Table 1. Band gap of some solids
Material	$E_g$ (eV)
Zr3Au	0
Ti0.75Zr0.25	0
W2Zr	0
ZrI2	0.1